| Material | $E_g$ (eV) |
|---|---|
| Th₃N₄ | 1.7 |
| Mg₃N₂ | 2.8 |
| NH₄Be₂BO₃F₂ | 8.12 |
| Ba₂N | 0 |
| CuN₃ | 4.17 |
| MgSnN₂ | 2.3 |
| AgCNO | 4.0 |
| Sn₃N₄ | 1.55 |
| RbTaN₂ | 2.5 |
| ThNiAsN | 0 |